Measured properties

compound, source, highest zone-centre phonon [cm⁻¹]
"KBr (Fm-3m, film)", lab-measured, 115